The band gap of Bi2TeO5 is 3.21 eV. UBi2 has a band gap of 0 eV. It is a metal. The conduction band of Bi4Br3IO4 lies 2.02 eV above its valence band. Cs3(Sb0.43Bi0.57)2Br9 is known to have a band gap of 2.11 eV. BiS2 possesses a band gap of approximately 1.1 eV. What is the band gap of Au2Bi? It has none, as it is a metal. Bi2Fe4O9 has a 2.1 eV band gap. The band gap of PtBiTe is 0 eV, as it is metallic. The conduction band of Cs1.96K0.04AgBiBr6 lies around 1.75 eV above its valence band. Bi4Ge3O12 is a wide-gap material. Its band gap is 4.1 eV.